| Material | Forbidden gap (eV) |
|---|---|
| GeS2 | 3.4 |
| Pb3.0SBr1.2I2.8 | 2.26 |
| Li4CdGe2S7 | 3.6 |
| Ho2S3 | 2.58 |